| Compound | Band gap (eV) |
|---|---|
| BiMnO3 | 0.9 |
| LiBi4Nb3O14 | 3.0 |